Measured properties

Experiment gives Ca2Sb2O2S3 (C2/c, powder, diffuse reflectance, 295 K) a band gap of 2.36 eV.